The band gap is 2.21 eV for CuAl0.5Ga0.5Se2, 2.8 eV for AgGaGeS₄, 2.55 eV for Ga₄SnSe₇, 2.5 eV for MnGa₂Se₄, 1.95 eV for BaGa₂SnSe₆, 6.4 eV for Gd₃Sc₂Ga₃O₁₂, 2.6 eV for CsCdGdSe₃, 4.93 eV for GdNbO₄, 7.08 eV for GdAl₃(BO₃)₄ and 3.5 eV for Gd₂Ti₂O₇.